| Material | Band gap (eV) |
|---|---|
| Ca0.98Mg0.02TiO3 | 3.44 |
| magnesium diboride (MgB2) | 0 |
| MgCu2O3 | 1.0 |
| magnesium germanium phosphide (MgGeP2) | 2.0 |
| strontium magnesium molybdenum oxide (Sr2MgMoO6) | 2.7 |
| CaMg2AlN3 | 3.54 |
| CaMg1.42Zn0.58N2 | 2.8 |
| Li2Mg2Ge2S6 | 3.18 |
| magnesium nitride | 2.8 |
| magnesium thioaluminate | 4.14 |